AgAlS2 has a 3.13 eV bandgap. Ag2HgSnS4's bandgap is 1.38 eV. Take the bandgap of AgAlP2Se6 to be around 2.42 eV. The valence and conduction bands of AgBiTe2 are separated by 0.3 eV. The bandgap of Ag2CrO4 is approximately 1.8 eV. AgGaO2 (β) (Eg = 2.18 eV) is a semiconductor. Ba2MnO2Ag1.86Se2 (Eg = 1.18 eV) is a semiconductor. Cs2AgTlBr6 is a semiconductor whose bandgap is about 0.95 eV. K2Ag2Sn2S6 is known to have a bandgap of around 2.43 eV. For AgTlTe2, the bandgap is 0.6 eV.